IrOs₃
Band gap: 0 eV

PrOs₄P₁₂
Band gap: 0 eV

Ca₂NiOsO₆
Band gap: 0.33 eV

NaOsO₃
Band gap: 0.1 eV

OsSbS
Band gap: 1.2 eV

KOs₂O₆
Band gap: 0 eV

OsW₂
Band gap: 0 eV

Sb₂Os
Band gap: 0.2 eV

Os₂Zr
Band gap: 0 eV

Y₃Os₈B₆
Band gap: 0 eV